Reported measurements

compound, source, value [meV/%Bi]
"InP (F-43m, zincblende, 77 K): magnitude of linear band gap reduction per % Bi on the P site, from absorption edge", measured, 91